Take the energy gap of europium orthosilicate (Eu₂SiO₄) to be about 2.5 eV.

The accepted value for the energy gap of Bi₄BrI₃O₄ is 1.78 eV.

Consider gadolinium titanate, which has an energy gap of around 3.5 eV.

How wide is the energy gap in Cu₆Ge₆O₁₈? It's 3.47 eV.